| Compound | Gap (eV) |
|---|---|
| V3N | 0 |
| BaHfN2 | 2.17 |
| Ba3NaN | 0 |
| MoN | 0 |
| C3H7NO2S | 4.68 |
| Sn3N4 | 1.55 |
| Ta0.5Hf0.5N0.5O1.5 | 2.27 |
| Zr2.86N3.52O0.48 | 1.75 |
| C16H22Cl6F2N2Sn | 4.24 |
| LaTaON2 | 2.0 |